UPdSb is a metallic conductor, and has no band gap. Eg(ScPdSb) = 0.23 eV. What is the band gap of As3Pd5? It has none, as it is a metal. With a band gap of 1.7 eV, Cu2PbO2 is a semiconductor.